Table 5. Band gap of some solids
Material	$E_g$ (eV)
dysprosium vanadate	3.72
lanthanum orthotellurate	4.3